Table 2. Band gap of some solids
Material	Eg (eV)
Ba2PbO4	1.7
BaCo2As2	0